Y₄Ti(SeO)₄ exhibits a band gap of approximately 0.32 eV. Take the band gap of ThSO to be around 2.22 eV. How wide is the band gap in Ce₂TeO₂? It's around 2.1 eV. Take the band gap of Li₂RuO₃ to be 0.11 eV. Consider LiB₃O₅, which has a band gap of 7.78 eV. Na₂Nb₄O₁₁ is a wide-gap material with a band gap of 3.6 eV. The band gap in Gd₂SiO₅ amounts to 5.95 eV. LiMgVO₄ and YbNbO₄ have band gaps of 3.43 and 4.9 eV, respectively. Take the band gap of BiPO₄ (P21/c) to be about 3.85 eV.